What is the band gap of Ba₅In₄Bi₅? It has none, as it is a metal.

The band gap in CaBi₂Nb₂O₉ amounts to about 3.46 eV.